LaVO₃ ($E_g$ = 1.1 eV) is a semiconductor.

LaLuO₃ has a 5.6 eV band gap.

What is the band gap of LaRu₂P₂? It has none, as it is a metal.

It takes approximately 3.02 eV to lift an electron across the band gap of Sr0.95La0.05TiO3.

The band gap of LaGa₂ is 0 eV, as it is metallic.

LaNiSn is metallic, so its band gap is 0 eV.